Cs₂AgTlCl₆ is a semiconductor with a band gap of about 1.96 eV. It takes about 2.65 eV to lift an electron across the band gap of CsPbBr1.2Cl1.8. Cs₂SnS₁₄ (Eg = 2.44 eV) is a semiconductor. Cs₄PbBr₆ (Eg = 3.9 eV) is a wide-gap material.